SrNi2As2
Gap: 0 eV

Tl2Sn(AsS3)2
Gap: 1.68 eV